The band gap is 2.22 eV in BGGSe, against 1.32 eV in Ba3In2Cu2Se2O5. Another example is BaBiBS4, with a band gap of about 2.34 eV. $E_g$(BaHf0.365Zr0.635S3) = 1.89 eV. For barium sulphide, $E_g$ = 3.8 eV. With a band gap of around 4.4 eV, Rb2Ba(MoO4)2 is a wide-gap material. How wide is the band gap in BaV2SeO8? It's approximately 2.13 eV. Barium calcium tungsten oxide (Ba2CaWO6) is known to have a band gap of about 3.6 eV. The conduction band of Ba3Ge2O4Te3 lies 2.08 eV above its valence band. The band gap in Ba2ThS6 amounts to 2.46 eV.